Table 6. Band gap of some solids
Material	E_g (eV)
CsSnBrCl2	2.42
NbS2Cl2	1.89
C16H22Cl6F2N2Sn	4.24
Cs2NaInCl6	4.9